{"formula": "YbPb (P4/mmm)", "source": "experimental", "unit cell": "a = 3.596 Å, c = 4.443 Å, 28.72 Å³ per atom"}
{"formula": "DyZnAgP2 (P-3m1)", "source": "experimental", "unit cell": "a = 4.075 Å, c = 6.63 Å"}
{"formula": "Na2Zn2S3 (C2/c, powder, 300 K)", "source": "experimental", "unit cell": "a = 14.708 Å, b = 13.106 Å, c = 6.666 Å"}
{"formula": "YbClO (R-3m, powder)", "source": "experimental", "unit cell": "a = 3.723 Å, c = 27.78 Å"}
{"formula": "AgH3C5N6 (P21/c)", "source": "experimental", "unit cell": "a = 3.546 Å, b = 12.373 Å, c = 14.679 Å"}
{"formula": "C10H4F2O2S (Pnma, 120 K)", "source": "experimental", "unit cell": "b = 11.59 Å"}
{"formula": "Co3Sn0.4In1.6S2 (R-3m)", "source": "experimental", "unit cell": "a = 5.317 Å, c = 13.598 Å"}
{"formula": "Co2SiO4 (Pnma)", "source": "experimental", "unit cell": "a = 10.296 Å, b = 5.998 Å, c = 4.781 Å, 10.54 Å³ per atom"}
{"formula": "CsPbI3 (Pnma, 295 K)", "source": "experimental", "unit cell": "a = 10.45 Å, b = 4.796 Å, c = 17.76 Å, 44.51 Å³ per atom"}
{"formula": "C11H9NO2 (P-1, 193 K)", "source": "experimental", "unit cell": "9.81 Å³ per atom"}
{"formula": "RbScAs2O7 (P21/c)", "source": "experimental", "unit cell": "a = 7.837 Å, b = 10.625 Å, c = 8.778 Å"}
{"formula": "BC18OF15 (P-1, 173 K)", "source": "experimental", "unit cell": "12.62 Å³ per atom"}
{"formula": "Ge0.6Sn0.4Bi2Te4 (R-3m, 300 K)", "source": "experimental", "unit cell": "a = 4.351 Å, c = 41.332 Å"}
{"formula": "BH3O3 (P-1)", "source": "experimental", "unit cell": "9.77 Å³ per atom"}
{"formula": "K2CdPb (Ama2)", "source": "experimental", "unit cell": "a = 6.458 Å, b = 8.602 Å, c = 10.955 Å, 38.04 Å³ per atom"}
{"formula": "Mg0.95Fe0.05SiO3 (Pnma, 290 K)", "source": "experimental", "unit cell": "a = 4.929 Å"}